Table 4. Band gap of some solids
Material	Eg (eV)
FeOCl	1.9
FeAs	0
AlFe	0
FeSe2	0.9
CsFe2As2	0
GdFe2BiO6	1.8